Cu0.65Ga0.615Ge0.375S2 is a semiconductor whose forbidden gap is 2.36 eV. The forbidden gap of Y6Ge2.5S14 is around 1.71 eV. For sodium orthothiostannate (Na₄SnS₄), Eg = 3.25 eV. For ZnDy₂S₄, the forbidden gap is 3.1 eV. For KEuGeS₄, the forbidden gap is 1.71 eV. Zr0.8Ti0.2S3 (Eg = 1.65 eV) is a semiconductor.